The bandgap is 4.77 eV for CsH3(SeO3)2, 1.47 eV for CsNiI3, 2.12 eV for CsZnPrTe3 and 0.95 eV for Cs2AgTlBr6.